According to lab measurements, SrFBiS2 (P4/nmm, tetragonal layered, 293 K) has a unit cell of a = 4.08 Å, c = 13.754 Å. In the laboratory, H5C6I (Pbcn, 213 K) shows a unit cell of a = 15.27 Å, b = 11.071 Å, c = 7.703 Å, 13.56 Å³ per atom. In the laboratory, SrMnSe2O6 (P21/c, 298 K) shows a unit cell of 15.74 Å³ per atom. According to lab measurements, Sr2VTaO6 (I4/m, powder) has a unit cell of c = 7.945 Å. In the laboratory, CsAgBr2 (Cmcm) shows a unit cell of a = 4.574 Å, b = 19.894 Å, c = 5.947 Å. According to lab measurements, Nb2P (Pmma) has a unit cell of a = 18.079 Å, b = 3.425 Å, c = 13.858 Å, 15.89 Å³ per atom. According to lab measurements, Cs1.5Rb0.5SnCu3F12 (R-3m, rhombohedral kagome, hexagonal setting, 300 K) has a unit cell of a = 7.121 Å, c = 20.36 Å. In the laboratory, Li2Cu0.955Fe0.03O2 (Immm) shows a unit cell of a = 3.655 Å, b = 2.858 Å, c = 9.378 Å. In the laboratory, LaN (Fm-3m, rocksalt (NaCl)) shows a unit cell of a = 5.293 Å. According to lab measurements, Al3V (I4/mmm, powder) has a unit cell of a = 3.777 Å, c = 8.324 Å. In the laboratory, KH (Fm-3m, powder, 300 K) shows a unit cell of a = 5.71 Å. According to lab measurements, InN (P63mc, film) has a unit cell of c = 5.73 Å.